barium iridium trioxide
Band gap: 0.15 eV

SFMO
Band gap: 0 eV

Er2Ti2S2O5
Band gap: 1.94 eV

yttrium orthosilicate
Band gap: 6.69 eV